Measured properties

Cd3As2 (I41/acd, tetragonal to monoclinic): tetragonal to monoclinic structural transition, earlier report by measurement -> value 2.57 GPa
La2O3 (P-3m1, powder): Pressure at which the frequency-versus-pressure curves of the two in-plane Eg Raman modes of A-type La2O3 change slope on compression by measurement -> value 3.6 GPa
CaS (Fm-3m): Zero-pressure bulk modulus B0 = -V dP/dV of rock-salt CaS, from the measured fall of volume under static compression (equation of state with B' = 4.2) by measurement -> value 64 GPa
V3O5 (C2/c, 295 K): Pressure at which V3O5, compressed at room temperature, passes from the insulating P2/c phase into the metallic phase (I2/c when reached by heating), a transition coupled to a lattice rearrangement; located from the upward step in infrared reflectivity at 1600 cm-1 by measurement -> value 6 GPa
EuPd3S4 (Pm-3, powder, cubic to tetragonal, 300 K): onset of cubic Pm-3 to tetragonal P4/mmm transition; coexistence up to about 32 GPa by measurement -> value 20 GPa
OsO2 (P42/mnm): Pressure at which an initially rutile OsO2 crystal turns from metallic to insulating in its resistance-temperature curves; the resistance rises with pressure from 10 GPa upward (the crystal structure under load was not measured) by measurement -> value 44 GPa
CdTe (Fm-3m, powder): Pressure at which rocksalt CdTe transforms continuously to the site-ordered orthorhombic Cmcm phase on compression at room temperature; Cmcm is the higher-pressure phase by measurement -> value 10.1 GPa
Fe3Sn2 (R-3m, powder, 300 K): Zero-pressure bulk modulus K0 from a third-order Birch-Murnaghan fit to the measured cell volume of rhombohedral Fe3Sn2 under hydrostatic pressure at 300 K (uncertainty 5 GPa, fitted with K0' = 7; the phase lasts to about 22 GPa) by measurement -> value 79 GPa
Ti (P63/mmc, polycrystal, load 4.9 N, Vickers): Vickers hardness at 4.9 N load of Ti after the change from hcp to omega (P6/mmm), at ambient conditions (the hcp starting material: 1.51 GPa) by measurement -> value 2.41 GPa
CaS (Fm-3m): Pressure at which CaS transforms on compression from the rock-salt (B1) to the CsCl (B2) structure; first order, reversible with small hysteresis by measurement -> value 40 GPa
PtSe2 (P-3m1): Approximate pressure at which the linewidths of the Raman modes of PtSe2 show an anomaly on compression, together with an anomaly in the resistance; the authors link it to a change from type-II to type-I Dirac points by measurement -> value 10 GPa
BaTiO3 (R3m, powder, 175 K): Bulk modulus of rhombohedral BaTiO3 at 175 K, from the fall of its cell volume under hydrostatic pressure up to about 2.5 GPa (second-order Birch-Murnaghan fit, B' fixed at 4) by measurement -> value 124 GPa
Zr (P63/mmc, polycrystal): Approximate hydrostatic pressure at which hcp (alpha) Zr begins to turn into the omega phase on loading (an onset, not the equilibrium pressure; complete at about 10.9 GPa) by measurement -> value 5.9 GPa
ZrO2 (P42/nmc, nanostructure, 295 K): Pressure at which undoped tetragonal ZrO2 begins its continuous transformation towards the cubic fluorite structure, on compression at room temperature by measurement -> value 8 GPa
La2O3 (P-3m1, powder): Pressure up to which La2O3 was seen to keep its hexagonal A-type structure on compression (a lower bound on its stability, not a transition pressure) by measurement -> value 26.5 GPa
Ir (Fm-3m, 300 K): Zero-pressure bulk modulus B0 = -V dP/dV of fcc Ir at 300 K, from an equation-of-state fit to cell volume against pressure up to 70 GPa in neon (fitted with V0 = 56.64 A^3 per 4-atom cell and B0' = 4.7); positive means the cell shrinks under pressure by measurement -> value 341 GPa
PbSe (Fm-3m, 70 K): Pressure at which rock-salt PbSe undergoes its first structural phase transition on compression at 70 K, seen as a sharp drop in infrared absorbance by measurement -> value 4.5 GPa
BaTiO3 (P63/mmc, hexagonal polymorph, hexagonal to orthorhombic, 0 K): hexagonal-orthorhombic critical pressure at Tc = 0 K by measurement -> value 3.4 GPa
TlInTe2 (I4/mcm): Pressure near which the Raman frequencies against pressure change slope at room temperature (assigned by Ves to a phase transition, which later X-ray diffraction did not find) by measurement -> value 7 GPa
SnO2 (P42/mnm, nanostructure, rutile (tetragonal)): rutile to CaCl2-type, highest pressure of pure rutile pattern before (211) peak splitting by measurement -> value 12.3 GPa
GaCuSe2 (I-42d): Pressure at which chalcopyrite (I-42d) CuGaSe2 transforms to the cubic rocksalt (Fm-3m) structure on compression by measurement -> value 13 GPa
CH4N2O (P-421m, powder): Hydrostatic pressure at which tetragonal urea (phase I, P-42_1m) transforms on compression to orthorhombic phase III (P2_12_12_1), at room temperature by measurement -> value 0.48 GPa
ZnO (P63mc, polycrystal, 300 K): Equilibrium pressure of the wurtzite to rocksalt transition at ambient temperature (approximate; lies between the onsets at 9.8 GPa on compression and 2.0 GPa on release, with dP/dT close to zero) by measurement -> value 6 GPa
MgGeO3 (R-3): Isothermal bulk modulus of the unit cell of ilmenite-type MgGeO3, K = -V dP/dV (positive: the cell volume shrinks under pressure), from single-crystal diffraction below about 10 GPa by Yamanaka et al. 2005 by measurement -> value 180 GPa